CePt4Ge12
Band gap: 0 eV

Cs2NaY0.997Ce0.003Br6
Band gap: 6.16 eV